Some typical values of the band-gap energy are 0 eV for HfV2, 1.3 eV for KHfCuSe3, 0 eV for HfOs2, 0 eV for HfSiS, 0 eV for GaHf2, 1.8 eV for Hf3N4, 0.49 eV for HfNiSn, 1.7 eV for KHfCuS3, 3.4 eV for PbHfO3 and 0 eV for NiHf2.